| formula | bulk modulus [GPa], experimental |
|---|---|
| Mg0.40Fe0.60O (Fm-3m, 300 K) | 159 |